Cs2SnCl2.97Br3.03's forbidden gap is approximately 3.59 eV. The accepted value for the forbidden gap of Rb3Bi2Br9 is 2.62 eV. La3AsS5Br2's forbidden gap is approximately 2.83 eV. What is the forbidden gap of CsPbBr0.9Cl2.1? It is about 2.72 eV. Take the forbidden gap of Cs2Sn0.25Ti0.75Br6 to be around 1.81 eV. CsBr possesses a forbidden gap of 7.3 eV. Ba1.812H2.618Br is characterized by a forbidden gap of approximately 3.1 eV. For CsPb2Br5, Eg = 3.4 eV. Consider Bi4Br3IO4, which has a forbidden gap of 2.02 eV. The conduction band of BiI0.3Br0.7 lies 0.2 eV above its valence band.